Table 7. Band-gap energy of some solids
Material	$E_g$ (eV)
CaBi2	0
Li3Bi	0.7
Bi4O7	1.82
LiMgBi	0.4
CuBi(PSe3)2	1.2
Na0.5Bi2.5Nb2O9	3.46
Si3(BiO3)4	4.35
Al2Ag2Bi2S3Cl8	2.2
Bi2O2(OH)(NO3)	3.24
KBi3S5	1.26